Table 7. Gap of some solids
Material	$E_g$ (eV)
PbGa2S4	2.38
Pb4SCl6	2.5
KPb2C2O6F	3.9
RbPb2Cl2Br3	3.62
Pb2GeSe4	1.42
PbSnS3	1.05